Lu(FeGe)2
Forbidden gap: 0 eV

Lu2EuSe4
Forbidden gap: 1.7 eV